How wide is the energy gap in AgInSe2? It's approximately 1.23 eV.

LaAg is a metal (E_g = 0 eV).

Li0.6Ag0.4GaS2 is characterized by an energy gap of around 3.4 eV.

The conduction band of AgH3C4IN lies 2.92 eV above its valence band.

How wide is the energy gap in Ag2GeS3? It's around 1.98 eV.

The accepted value for the energy gap of AgBiTe2 is 0.3 eV.

The valence and conduction bands of K2Ag2GeSe4 are separated by 2.0 eV.

What is the energy gap of AgBr? It is 2.6 eV.

CsAgCdS2 possesses an energy gap of 2.42 eV.

The conduction band of Cs2AgSbBr6 lies 1.64 eV above its valence band.